metallic lithium
Bandgap: 0 eV

lithium iodate (LiIO₃)
Bandgap: 4.37 eV

LiCu₃TiS₄
Bandgap: 2.23 eV

Li₂Pt₃B
Bandgap: 0 eV

CLYB (Cs₂LiYBr₆)
Bandgap: 5.7 eV

lithium thiogermanate
Bandgap: 4.13 eV

LiNb0.75Ta0.25O3
Bandgap: 4.1 eV

Li0.016Ni0.984O
Bandgap: 3.85 eV

Li₂SnTeO₆
Bandgap: 4.0 eV

Li₆PS₅Cl
Bandgap: 3.88 eV